Bandgap
- TiS3: 1.07 eV
- TiRh: 0 eV
- Cs2TiBr6: 1.8 eV
- TiSiRu2: 0.24 eV